What is the gap of Na8Pb2(Ge2S6)2? It is 2.43 eV. What is the gap of Pb4SCl6? It is 2.5 eV. Consider Tl4PbSe3, which has a gap of approximately 0.34 eV. Pb3Ca is a metal, with no gap. PbSbO2Br is characterized by a gap of 2.67 eV. The gap in Pb0.8Sn0.2Te amounts to 0.2 eV.